Ba3GeS5 is characterized by a forbidden gap of 3.0 eV. Ba3(VO4)2 has a 3.8 eV forbidden gap. BaZr0.9999Bi0.0001O3 possesses a forbidden gap of approximately 4.9 eV. The conduction band of BaTiO3 lies about 3.22 eV above its valence band. LiBa2GaS4 is characterized by a forbidden gap of 3.54 eV. The forbidden gap in BaZr0.84Fe0.16O3 amounts to 3.0 eV. BaScCuS3 ($E_g$ = 2.06 eV) is a semiconductor. BaZn(TeO3)Cl2 has a wider forbidden gap (4.48 eV) than BaZn2As2 (0.23 eV). The accepted value for the forbidden gap of BaTi2O5 is 3.4 eV.